Laboratory data

Cu0.68Ag0.3InTe2 (I-42d, 295 K) was studied experimentally, and its thermal conductivity equals 1.8 W/(m K).